## Hf2Ge (I4/mcm, polycrystal): Unit-cell volume (12 atoms) with all Ge replaced by Al, at x = 1 of the continuous solid solution Hf2Ge1-xAlx; it rises from 230.19 Å^3 at x = 0, the cell parameters lying below Vegard's line in between
Experimental results
value: 246.46 Å^3